Band gap
- La(OH)SO4: 5.18 eV
- AlLa3: 0 eV
- La2CaB10O19: 8.3 eV
- ZnLa2Se4: 1.86 eV
- LaCrO3: 3.21 eV
- LaOI: 4.82 eV
- LaCd3P3: 0.73 eV
- Pb0.67La0.22TiO3: 3.26 eV
- La2SnSe5: 1.65 eV
- CsLaGeS4: 3.6 eV